Reported measurements

Task: give the experimental result for CuGa0.7In0.3S2 (I-42d, film, optical absorption).
Answer: band gap 2.0 eV

Q: What band gap has been measured for BaHgGeSe4 (Ama2, powder)?
A: 2.49 eV.

Task: give the experimental result for Pb0.93Sn0.07Te (Fm-3m, optical absorption edge, 0 K).
Answer: band gap 0.16 eV

Task: give the experimental result for ZnSnP2 (I-42d, band-to-band photoluminescence, 295 K).
Answer: band gap 1.67 eV

Q: What band gap has been measured for CuP2 (P21/c, optical absorption edge at room temperature)?
A: 1.51 eV.

Q: What band gap has been measured for LiTa3(Bi2O7)2 (C2/c, UV-visible spectra)?
A: 3.5 eV.

Q: What band gap has been measured for CeO2 (Fm-3m, nanostructure, diffuse reflectance)?
A: 3.17 eV.

Q: What band gap has been measured for SrSn0.8Al0.2O3 (Pnma, UV-Vis-NIR reflectance, 295 K)?
A: 4.0 eV.

Q: What band gap has been measured for Zn0.95Fe0.05O (P63mc, optical transmittance)?
A: 3.31 eV.

Task: give the experimental result for FeAs2 (Pnnm).
Answer: band gap 0.22 eV

Q: What band gap has been measured for KTi2BiO6 (P4mm, optical)?
A: 3.25 eV.

Q: What band gap has been measured for Ba2ZnTeO6 (R-3m, 12-layer polytype, powder, UV-visible absorption)?
A: 3.52 eV.

Task: give the experimental result for Na2Zn2S3 (C2/c, powder, diffuse reflectance).
Answer: band gap 3.6 eV

Task: give the experimental result for Cu2ZnSnSe4 (I-4, film, optical transmission and reflection, 4.2 K).
Answer: band gap 1.05 eV

Q: What band gap has been measured for TiO2 (P42/mnm, rutile)?
A: 3.03 eV.

Q: What band gap has been measured for Cu2O (Pn-3m, cuprite, optical absorption, 1.2 K)?
A: 2.17 eV.

Q: What band gap has been measured for LiCa0.99Eu0.01MgSiN3 (C2/m, N K-edge X-ray emission and absorption onsets)?
A: 4.84 eV.

Task: give the experimental result for ZnSc2Se4 (Fd-3m, powder, diffuse reflectance).
Answer: band gap 1.35 eV

Q: What band gap has been measured for SmS (Fm-3m, 4f to conduction band gap from temperature dependence of conductivity and Hall constant)?
A: 0.23 eV.

Q: What band gap has been measured for ZnSe (F-43m, film, zinc blende, UV-VIS-NIR transmittance and reflectance)?
A: 2.73 eV.

Q: What band gap has been measured for ZnSe (F-43m, film, zinc blende, reflectance)?
A: 2.63 eV.

Q: What band gap has been measured for Cu2ZnSnSe3.88S0.12 (I-4, film, kesterite, external quantum efficiency)?
A: 0.97 eV.

Q: What band gap has been measured for Cu3NO0.396 (Pm-3m, film, optical band gap)?
A: 1.45 eV.

Task: give the experimental result for Er2Ti2S2O5 (I4/mmm).
Answer: band gap 1.94 eV

Task: give the experimental result for Ga0.997B0.003Se (P63/mmc, optical absorption, 295 K).
Answer: band gap 1.96 eV

Q: What band gap has been measured for YbTe (Fm-3m, from the 4f states to the 5d bands, at an unstated temperature)?
A: 1.8 eV.

Task: give the experimental result for CaSnO3 (Pnma, film, perovskite, spectroscopic ellipsometry).
Answer: band gap 4.64 eV

Task: give the experimental result for Mg0.33Zn0.67O (P63mc, wurtzite, optical absorption, 300 K).
Answer: band gap 4.0 eV

Task: give the experimental result for SnS2 (P-3m1, 2H polytype, hexagonal layered, FTIR optical absorption, 300 K).
Answer: band gap 2.25 eV

Q: What band gap has been measured for SnSe (Pnma, orthorhombic alpha-SnSe, 300 K)?
A: 0.96 eV.

Q: What band gap has been measured for Al0.255Ga0.255In0.49P (F-43m, photoluminescence, 15 K)?
A: 2.26 eV.

Task: give the experimental result for Ga2O3 (C2/m, doped, beta, monoclinic, optical transmittance and reflectance, 300 K).
Answer: band gap 4.74 eV